The band gap of PrSi is 0 eV, as it is metallic.

Consider PrO2, which has a band gap of 2.0 eV.

Pr has no band gap: it is a metal.

PrPt2B2C is a metal, with no band gap.